Band gap
- silicon arsenide (SiAs): 1.45 eV
- SrSi₂O₂N₂: 5.88 eV
- Y₄AlSiNO₈: 4.56 eV
- CeIrSi₃: 0 eV
- zirconium disilicide (ZrSi₂): 0 eV
- cerium disilicide (CeSi₂): 0 eV
- scandium monosilicide (ScSi): 0 eV
- Ba0.42Sr0.58Si2: 1.17 eV
- Mg2Ge0.2Si0.8: 0.79 eV
- triboron silicide: 2.0 eV